Reported measurements

According to lab measurements, Sb2Te3 (R-3m, along c) has a static permittivity of 36.